Table 2. Band gap of some solids
Material	Eg (eV)
Hg3AsS4Cl	2.41
EuCuAs	0